Experimental results

| compound | value [Ni fraction x in Y(Co1-xNix)5], experimental |
|---|---|
| YNi5 (P6/mmm, 4.2 K): Critical Ni fraction x in Y(Co1-xNix)5 (45% of the Ni in YNi5 replaced by Co) at which the magnetic state at 4.2 K changes from high-moment on the Co-rich side to low-moment on the Ni-rich side | 0.55 |